{"formula": "Cs2TeW3O12 (P63, 296 K)", "source": "lab-measured", "unit cell": "a = 7.328 Å, c = 12.408 Å, 16.03 Å³ per atom"}
{"formula": "SiP2 (Pa-3, powder, cubic pyrite-type)", "source": "lab-measured", "unit cell": "a = 5.704 Å"}
{"formula": "Na5Ga3F14 (P21/c, 293 K)", "source": "lab-measured", "unit cell": "12.42 Å³ per atom"}
{"formula": "RbSm2CuS4 (Cmcm)", "source": "lab-measured", "unit cell": "a = 4.039 Å, b = 13.815 Å, c = 13.86 Å, 24.17 Å³ per atom"}
{"formula": "ZnC12O10N10H12S2 (P-1, 293 K)", "source": "lab-measured", "unit cell": "10.98 Å³ per atom"}
{"formula": "NdPd3S4 (Pm-3n, powder)", "source": "lab-measured", "unit cell": "a = 6.686 Å"}
{"formula": "C12H4N2S2 (P-1, 150 K)", "source": "lab-measured", "unit cell": "a = 3.825 Å, b = 7.828 Å, c = 17.084 Å"}
{"formula": "Rb2Pd3Se4 (Fddd, powder, orthorhombic Fddd, layered kagome)", "source": "lab-measured", "unit cell": "a = 11.075 Å, b = 27.094 Å, c = 6.355 Å"}